The conduction band of MgTi2(PO5)2 lies about 3.37 eV above its valence band. EuMn2P2 has a 0.68 eV energy gap. MnP is a metallic conductor, and has no energy gap. $E_g$(CsCuPSe3) = 2.44 eV.